Titanium oxybromide is a semiconductor with a band gap of 1.65 eV. Bismuth(I) bromide is a narrow-gap material whose band gap is 0.22 eV.